Hafnium triselenide possesses a gap of around 1.02 eV.

The gap of SrAlSiH is 0.63 eV.

For BiB2O4(OH), E_g = 4.28 eV.

The accepted value for the gap of aluminium hydride is approximately 3.72 eV.